The energy gap is 3.59 eV in Cs2SnCl2.97Br3.03, against 0.85 eV in gadolinium sesquichloride. The energy gap of chromium(III) oxide chloride (CrOCl) is about 2.8 eV. Take the energy gap of CeClO to be 3.05 eV. Cs2SnCl2.68Br3.32 is characterized by an energy gap of 3.55 eV. For Sr3Fe2Cl2O5, the energy gap is around 2.2 eV.